What is the gap of GaAs0.6P0.4? It is 1.91 eV. KAgPSe3 is known to have a gap of about 2.39 eV. La6Ni6P17 has a gap of 0 eV. It is a metal. The gap of Sn3PO4F3 is around 4.31 eV.